Band gap
- zinc germanium nitride (ZnGeN2): 3.3 eV
- zinc silicon diarsenide (ZnSiAs2): 1.7 eV
- CaMgZnN2: 2.45 eV
- ZnCd3O4: 2.8 eV
- trizinc diarsenide (Zn3As2): 0.93 eV
- zinc antimonate: 3.38 eV